The band gap is 0 eV for CaHg3, 5.5 eV for Ca2Ge7O16, 1.0 eV for CaB6, 0 eV for CaNi3, 1.7 eV for Ca2CuO3 and 2.8 eV for CaMg1.42Zn0.58N2.